Values from experiment

- LaSeCl (Pnma): unit cell (lab-measured) a = 7.606 Å, b = 4.335 Å, c = 9.101 Å
- Cu1.5Zn0.5P2O7 (C2/m): unit cell (lab-measured) a = 6.79 Å, b = 8.158 Å, c = 4.558 Å
- ZrSSe (P-3m1): unit cell (lab-measured) c = 6.02 Å
- Gd2Co3Al9 (Cmcm, powder): unit cell (lab-measured) c = 9.371 Å